Table 2. Band gap of some solids
Material	Eg (eV)
La3LuSe6	1.26
Lu2Si2O7	7.15